Values from experiment

## KNO3 (Pnma)
Lab-measured results
elastic constant C33: 30 GPa

## Re (P63/mmc)
Lab-measured results
elastic constant C33: 683 GPa

## NbO2 (I41/a, 295 K)
Lab-measured results
elastic constant C33: 388 GPa

## SrSO4 (Pnma, 100 K)
Lab-measured results
elastic constant C33: 112 GPa

## Al2O3 (R-3c)
Lab-measured results
elastic constant C33: 503 GPa

## Sr2RuO4 (I4/mmm, tetragonal layered perovskite, 4 K)
Lab-measured results
elastic constant C33: 257 GPa

## Ba2YCu3O7 (Pmmm)
Lab-measured results
elastic constant C33: 186 GPa

## GaN (P63mc, wurtzite, 0 K)
Lab-measured results
elastic constant C33: 394 GPa

## CaWO4 (I41/a, 1.5 K)
Lab-measured results
elastic constant C33: 132 GPa